Table 9. Forbidden gap of some solids
Material	Eg (eV)
BiSCl	1.89
Dy3GaS6	2.8
SnS0.3Se0.7	0.91
ZrSiS	0
Cu3DyS3	1.6
SrZnSnS4	2.83